Bandgap
- Na2Ca2(CO3)3: 6.05 eV
- Ca5In2Sb6: 0.64 eV
- CdIn2Se2S2: 1.95 eV
- Cd0.9Zn0.1Te: 1.57 eV